Some typical values of the gap are 3.15 eV for KYGeS₄, 1.9 eV for YTOS (Y₂Ti₂O₅S₂), 0.1 eV for yttrium palladium bismuthide, 0 eV for YIn₃, 1.5 eV for yttrium nitride (YN), 2.7 eV for YVSe₂O₈, 0 eV for YZn, 0.88 eV for Cu₃YSe₃, 0 eV for B₁₂Y and 0 eV for B₂OsY.